The conduction band of distrontium iridium tetroxide lies 0.62 eV above its valence band. The conduction band of Sr₃SiO lies 0.84 eV above its valence band. What is the band gap of Sr₄Sc₂O₆Ni₂P₂? It has none, as it is a metal. It takes 6.5 eV to lift an electron across the band gap of strontium aluminate. The accepted value for the band gap of Sr₂SiS₄ is 4.35 eV. Strontium orthovanadate (Sr₃V₂O₈) is a wide-gap material with a band gap of about 3.75 eV.